Cu2.06Zn1.02Ge0.57Si0.41Se4's band gap is 1.54 eV. The accepted value for the band gap of RbGaGeS₄ is approximately 3.26 eV. HfGeTe₄ is a semiconductor. Its band gap is 0.6 eV. Cu₂ZnGeSe₄ is a semiconductor whose band gap is about 1.63 eV.